Measured properties

TiSi2 (Cmcm, film, 295 K) | experimental | resistivity 60 μΩ cm
Ru (P63/mmc, hcp, along c, 300 K) | experimental | resistivity 5.82 μΩ cm
EuCu5 (P6/mmm, along c, 295 K) | experimental | resistivity 10 μΩ cm
MnNiSb (F-43m, 300 K) | experimental | resistivity 37 μΩ cm